- Ag0.2Pd0.8 (Fm-3m, face-centered cubic solid solution): unit cell (measured) a = 3.933 Å